Another example is Ba2As1.25Sb0.75S5, with a forbidden gap of 1.82 eV. What is the forbidden gap of GeSbBiTe4? It is about 0.2 eV. USb is a metallic conductor, and has no forbidden gap. Co(SbO3)2 is a semiconductor with a forbidden gap of 1.82 eV. The conduction band of Cs3Sb2Br9 lies approximately 2.36 eV above its valence band. SbO2 is a wide-gap material. Its forbidden gap is around 3.26 eV. Mg3Sb2 exhibits a forbidden gap of 0.82 eV. MnSb2Se4 has a forbidden gap of 0.31 eV. Eg(SbI3) = 2.3 eV. Sb1.97Cr0.03Te3 (Eg = 0.17 eV) is a narrow-gap material.